With a band gap of around 2.47 eV, SiHO0.14 is a semiconductor.

NiPtSi is metallic, so its band gap is 0 eV.

The band gap of YPd2Si2 is 0 eV, as it is metallic.

OsSi is a narrow-gap material with a band gap of about 0.34 eV.